Some typical values of the band-gap energy are 0.4 eV for Ga0.6In0.4Sb, 0 eV for palladium monoantimonide, 0 eV for V3Sb2, 0.16 eV for FeNiSb6, 0 eV for U3Sb4Co3, 0.36 eV for Bi1.1Sb0.9Te2S, 1.0 eV for trirubidium antimonide, 0.23 eV for cobalt triantimonide, 0.69 eV for cobalt sulfoantimonide (CoSbS) and 0 eV for SbSn.